Laboratory data

Experiments find that Au (Fm-3m, 298.15 K) has a standard entropy of 47.69 J/(mol K).

Experiment gives CsF (Fm-3m, 298.15 K) a standard entropy of 92.8 J/(mol K).

Experiments find that ZnS (P63mc, 298.15 K) has a standard entropy of 58.8 J/(mol K).

Experiments find that CuCl2 (C2/m, 298.15 K) has a standard entropy of 108.1 J/(mol K).

Experiments find that MnTe2 (Pa-3, powder, 298 K) has a standard entropy of 142.9 J/(mol K).

Experiment gives Ag2Se (P212121, 298.15 K) a standard entropy of 150 J/(mol K).

Experiment gives TlCuSe (P4/nmm, 298 K) a standard entropy of 149.9 J/(mol K).

Experiments find that PtS2 (P-3m1, 298.15 K) has a standard entropy of 74.7 J/(mol K).

Experiment gives Bi2O3 (P21/c, 298.15 K) a standard entropy of 150 J/(mol K).

Experiment gives Al(OH)3 (P21/c, 298.15 K) a standard entropy of 68.4 J/(mol K).

Experiment gives LiI (Fm-3m, 298.15 K) a standard entropy of 86.8 J/(mol K).

Experiment gives SiO2 (C2/c, 298.15 K) a standard entropy of 38.49 J/(mol K).

Experiments find that K2SnCl6 (Fm-3m, 298.15 K) has a standard entropy of 371 J/(mol K).

Experiments find that ThO2 (Fm-3m, 298 K) has a standard entropy of 65.22 J/(mol K).

Experiments find that CrAs (Pnma, 298.15 K) has a standard entropy of 64.44 J/(mol K).

Experiment gives CaAl2Si2O8 (P-1, powder, anorthite (triclinic feldspar), 298.15 K) a standard entropy of 199.3 J/(mol K).